The band gap is 3.73 eV in AlSnBO4, against 1.71 eV in K2ZnSn2Se6.

Cs2SnCl2.35Br3.65 is characterized by a band gap of 3.4 eV.

The band gap of Li2HgSnSe4 is 1.93 eV.

SnWO4 (α) is known to have a band gap of approximately 1.7 eV.

For Li2ZnSnS4, Eg = 2.87 eV.

Cs2SnCl6 is characterized by a band gap of 3.9 eV.

Cs2SnAs2Se9 exhibits a band gap of around 1.45 eV.

NaSn0.5Fe0.5S2 exhibits a band gap of 1.5 eV.

For Sn (white), the band gap is zero.